C (Fd-3m): Activation energy for migration of the neutral carbon vacancy in diamond (barrier height, positive; uncertainty 0.3 eV), from annealing of irradiated crystals | experimental | value 2.3 eV
NaCl (Fm-3m): Migration enthalpy (hop barrier) of a free Na vacancy in NaCl, from the temperature dependence of its mobility | experimental | value 0.76 eV